UPdIn is a metal, with no band gap. UNi2In has no band gap: it is a metal. UCo2Ge2 has no band gap: it is a metal. The band gap of UPt3 is 0 eV, as it is metallic. UNi2Ga has a band gap of 0 eV. It is a metal. UB2C is metallic, so its band gap is 0 eV. Cesium hexachlorouranate(IV) possesses a band gap of around 3.17 eV. Uranium trisilicide has a band gap of 0 eV. It is a metal. LaTmS3 and Lu0.5Tm0.5VO4 have band gaps of 1.6 and 3.66 eV, respectively.